Measured properties

compound, source, linear thermal expansion coefficient [10⁻⁶/K]
"Mg3Al2Si3O12 (Ia-3d, 295 K)", experimental, 6.63
"NbFeSb (F-43m, polycrystal, 99% dense, 300 to 1073 K)", experimental, 9